The band gap in Pb4SCl6 amounts to 2.5 eV.

Pb7Bi4Se13 has a 0.29 eV band gap.

PbSbO2I is known to have a band gap of around 2.48 eV.

PbO2 is a semiconductor with a band gap of 1.7 eV.

For Rb4Pb(PSe4)2, $E_g$ = 2.22 eV.

Ta3Pb is a metallic conductor, and has no band gap.

PbGa2S4 has a wider band gap (2.38 eV) than Pb4SeBr6 (1.6 eV).

Consider Pb19As26S58, which has a band gap of 1.59 eV.

For BaPb3, the band gap is zero.